The conduction band of Th₃N₄ lies about 1.7 eV above its valence band.

ThPS has a band gap of 0 eV. It is a metal.

Ni₃Th₇ is a metal (Eg = 0 eV).

B₂Ru₃Th is a metal (Eg = 0 eV).

For B₄Rh₄Th, the band gap is zero.

IrSi₃Th is a metal, with no band gap.